Li4SnS4
Band gap: 3.54 eV

Li2Ti6O13
Band gap: 3.52 eV

LiLuF4
Band gap: 11.0 eV

Li2In2SiS6
Band gap: 3.61 eV